BaCu3InS4's energy gap is 2.02 eV.

The valence and conduction bands of CsBa2Nb3O10 are separated by 3.25 eV.

Ba3Sc2Cu2S2O5 (E_g = 3.27 eV) is a wide-gap material.

For BaHf0.365Zr0.635S3, E_g = 1.89 eV.

BaBi4Ti4O15 exhibits an energy gap of approximately 3.3 eV.

The energy gap of Ba2Cr4GeSe10 is 0.64 eV.

Ba8Si46 has no energy gap: it is a metal.

BaTa2O6 is a wide-gap material whose energy gap is approximately 4.1 eV.

The conduction band of Cu2BaGeS4 lies 2.49 eV above its valence band.

Another example is BaNb2P2O11, with an energy gap of about 3.55 eV.